Band gap
- Li₂PdO₃: 2.29 eV
- palladium diselenide: 0.4 eV
- Pd₃B: 0 eV
- palladium monotelluride (PdTe): 0 eV